Laboratory data

LaBiFe2O6 (Pnma, ceramic, orthorhombic perovskite, UV-Vis-NIR diffuse reflectance) | experimental | band gap 2.2 eV